Reported measurements

Measurements on LiAl0.4Zn0.6 (Fd-3m) yield a unit cell of a = 6.27 Å. Measurements on BaMn0.9Ti0.1O3 (R-3m, 9R hexagonal perovskite, hexagonal setting, 300 K) yield a unit cell of a = 5.673 Å, c = 20.955 Å. Measurements on Gd3Co0.85Ni1.15 (C2/m) yield a unit cell of a = 13.405 Å, b = 3.789 Å, c = 9.537 Å. By experiment, one obtains for AlCdInO4 (R-3m) a unit cell of a = 3.32 Å, c = 27.5 Å.